AgScO₂ has a 3.8 eV gap. Disilver tungstate (Ag₂WO₄) exhibits a gap of 3.21 eV. Dy₂O₂Bi is a metallic conductor, and has no gap. The conduction band of zirconium(IV) oxide lies approximately 5.8 eV above its valence band.